Dialuminum tritelluride has a bandgap of around 2.5 eV.

The bandgap of Cd0.95Mn0.05Te is 1.66 eV.

The accepted value for the bandgap of tellurium dioxide is approximately 3.8 eV.

For diindium tritelluride (In2Te3), Eg = 1.0 eV.